Measured properties

Pd (Fm-3m, 293 K): Young's modulus along <100> at 20 C of a single crystal of Pd alloyed with 50% Au (weight or atomic basis not stated in the abstract). This is the alloy's modulus itself, not a change from pure Pd by measurement -> value 5.76 10^5 kgf/cm2
Pd (Fm-3m, 293 K): Young's modulus along <111> at 20 C of a single crystal of Pd alloyed with 50% Au (weight or atomic basis not stated in the abstract). This is the alloy's modulus itself, not a change from pure Pd by measurement -> value 18.1 10^5 kgf/cm2